The bandgap is 1.26 eV for Eu4O4Se3, 1.1 eV for EuGa2Te4, 4.73 eV for EuNbO4, 2.64 eV for EuV2BiO8, 1.97 eV for HgEuGeSe4, 0 eV for EuCo2Si2, 1.7 eV for Lu2EuSe4, 2.0 eV for EuTe, 1.12 eV for EuO and 0 eV for EuGePt.